GePb4Se5 possesses a bandgap of 0.35 eV. Cu2GeS2.4Se0.6 is known to have a bandgap of 1.57 eV. Gd2SeO2 is a wide-gap material whose bandgap is around 3.6 eV. Cu2.95SbSe4 exhibits a bandgap of 0.29 eV.